Measured properties

- Si3N4 (P63/m, 200 K): unit cell (lab-measured) a = 7.601 Å, c = 2.906 Å, 10.39 Å³ per atom
- GdFe3B4O12 (P3121, 90 K): unit cell (lab-measured) a = 9.53 Å, c = 7.548 Å, 9.90 Å³ per atom
- CoFe1.5Cr0.5O4 (Fd-3m): unit cell (lab-measured) a = 8.371 Å
- NiPt (Fm-3m): unit cell (lab-measured) a = 3.76 Å
- La2Co2O5 (Pnma, powder, brownmillerite): unit cell (lab-measured) a = 5.445 Å, b = 15.869 Å, c = 5.692 Å
- C26H17F2NO4 (P-1, 173 K): unit cell (lab-measured) 10.11 Å³ per atom
- C10H8MnN8O2 (P-1, 293 K): unit cell (lab-measured) 11.47 Å³ per atom
- LaNi2 (F-43m, polycrystal): unit cell (lab-measured) a = 14.72 Å
- ThCuAsO (P4/nmm): unit cell (lab-measured) c = 8.44 Å
- Hg3AsSe4I (P63mc, 293 K): unit cell (lab-measured) a = 7.705 Å, c = 10.001 Å
- Tm3Co29Si4B10 (P4/nmm): unit cell (lab-measured) a = 11.172 Å, c = 7.85 Å, 10.65 Å³ per atom
- CaBi2C2O8 (Immm): unit cell (lab-measured) a = 3.773 Å, b = 3.774 Å, c = 21.726 Å, 11.90 Å³ per atom
- LiCaAlF6 (P-31c): unit cell (lab-measured) a = 5.007 Å, c = 9.642 Å, 11.63 Å³ per atom
- Ba3P6H20C6O22 (P-1, 295 K): unit cell (lab-measured) 10.77 Å³ per atom
- LaVO3 (P21/c): unit cell (lab-measured) 12.08 Å³ per atom
- La2C2.931 (I-43d, 300 K): unit cell (lab-measured) a = 8.809 Å